Some typical values of the band gap are 3.2 eV for Ba2NiWO6, 1.55 eV for Ba2BiInS5, 2.49 eV for Cu2BaGeS4 and 0 eV for BaNi2P2.